Values from experiment

In the laboratory, Ta2Se (P4/nmm, ceramic, layered tetragonal, tP6, calorimetric) shows a Debye temperature of 271 K.

According to lab measurements, Mg2Si (Fm-3m, elastic) has a Debye temperature of 570 K.